[measured] CuH6C3S3I (P-1, 293 K): unit cell = 15.49 Å³ per atom
[measured] C10H9N3 (P-1, 200 K): unit cell = a = 8.008 Å, b = 8.161 Å, c = 8.197 Å
[measured] K6CdO4 (P63mc): unit cell = a = 8.674 Å
[measured] CuSO4 (Pnma): unit cell = a = 8.409 Å, b = 6.709 Å, c = 4.833 Å, 11.36 Å³ per atom
[measured] Ga6Te10Pb (P3121, powder, 295 K): unit cell = a = 14.478 Å, c = 17.741 Å
[measured] Ce0.7Zr0.3O2 (P42/nmc): unit cell = a = 3.765 Å, c = 5.325 Å
[measured] Sr3La2B4O12 (Pna21): unit cell = a = 7.42 Å, b = 8.78 Å, c = 16.54 Å, 12.83 Å³ per atom
[measured] C7H5O2 (C2/c, 173 K): unit cell = 10.01 Å³ per atom
[measured] MnCo2Ge (Fm-3m, powder, 300 K): unit cell = a = 5.748 Å
[measured] HoPaO4 (Fm-3m): unit cell = a = 5.362 Å
[measured] Fe3O4 (Fd-3m): unit cell = a = 8.396 Å, 10.57 Å³ per atom
[measured] Mg3P4H28N2O24 (P-1): unit cell = 8.54 Å³ per atom